LaI₃
Energy gap: 3.3 eV

La₂O₂SO₄
Energy gap: 5.3 eV

La₅Rh₄
Energy gap: 0 eV

LaSn₃
Energy gap: 0 eV

LaRhIn₅
Energy gap: 0 eV

LaPdBi
Energy gap: 0.05 eV

LaNi
Energy gap: 0 eV

La
Energy gap: 0 eV

LaFS0.25Se0.75
Energy gap: 2.28 eV

LaPt₃P
Energy gap: 0 eV